According to lab measurements, Cu2Sc (I4/mmm) has a melting point of 1260 K.

According to lab measurements, LiInS2 (Pna21) has a melting point of 1270 K.

According to lab measurements, Sc57Ru13 (Pm-3) has a melting point of 1560 K.

In the laboratory, CsOH (Fm-3m) shows a melting point of 612 K.

According to lab measurements, CH3Cl (Cmc21) has a melting point of 176 K.

According to lab measurements, Cu2HgSnSe4 (I-42m) has a melting point of 983 K.

In the laboratory, CaNb2O6 (Pbcn) shows a melting point of 1830 K.

In the laboratory, Mg2Ge (Fm-3m) shows a melting point of 1390 K.

In the laboratory, NaF (Fm-3m) shows a melting point of 1260 K.

In the laboratory, HfAl3 (I4/mmm) shows a melting point of 1860 K.

According to lab measurements, Zr (Im-3m) has a melting point of 2130 K.

In the laboratory, BeF2 (P6222) shows a melting point of 825 K.

In the laboratory, MgAg (Pm-3m) shows a melting point of 1090 K.

In the laboratory, La2O3 (Im-3m) shows a melting point of 2580 K.

In the laboratory, Nb (Im-3m) shows a melting point of 2750 K.

According to lab measurements, Bi2Te3 (R-3m) has a melting point of 859 K.

According to lab measurements, LaNi5 (P6/mmm) has a melting point of 1620 K.

In the laboratory, Ti (Im-3m) shows a melting point of 1940 K.

In the laboratory, C2H3N (P21/c) shows a melting point of 229 K.

According to lab measurements, YPO4 (I41/amd) has a melting point of 2270 K.

In the laboratory, SnCl2 (Pnma) shows a melting point of 520 K.

According to lab measurements, TlCuS (P4/nmm) has a melting point of 689 K.

In the laboratory, SbF3 (Ama2) shows a melting point of 560 K.

In the laboratory, Nb5Ge3 (I4/mcm, polycrystal) shows a melting point of 2430 K.

According to lab measurements, CuCl (P63mc) has a melting point of 695 K.

In the laboratory, NaCl (Fm-3m) shows a melting point of 1070 K.

In the laboratory, C6H8O2 (C2/c) shows a melting point of 408 K.

In the laboratory, TiNi (Pm-3m) shows a melting point of 1590 K.

According to lab measurements, Sb2Se3 (Pnma) has a melting point of 884 K.

According to lab measurements, CaO (Fm-3m) has a melting point of 3160 K.

According to lab measurements, LiBr (Fm-3m) has a melting point of 823 K.

According to lab measurements, Cs3TbBr6 (Fm-3m) has a melting point of 1080 K.